The energy gap of Al₅C₃N is around 2.2 eV.

Take the energy gap of Mg0.375Mn0.625GeN2 to be around 2.7 eV.